TlS₂ has a wider band gap (1.4 eV) than AgTlS₂ (1.1 eV). For Tl₄CdI₆, E_g = 2.8 eV. Going from Tl₂Hg₃Te₄ to Tl₄SiSe₄, the band gap rises from 0.9 eV to 1.7 eV. The band gap in Tl₃VS₄ amounts to 1.8 eV. InTlSnS₄ is a semiconductor. Its band gap is 1.8 eV. For Tl₂GeSe₃, E_g = 1.7 eV. The conduction band of TlSbSe₂ lies about 0.82 eV above its valence band. TlS exhibits a band gap of around 0.9 eV.